The gap of InGaZn9O12 is around 3.02 eV. The accepted value for the gap of LiZnP is approximately 2.04 eV. The gap of ZnLu2S4 is 3.7 eV. For ZnYb2S4, the gap is 2.5 eV. The gap of Zn3Ta2O8 is about 4.5 eV. Zn0.59Be0.41Se is a wide-gap material. Its gap is 3.64 eV.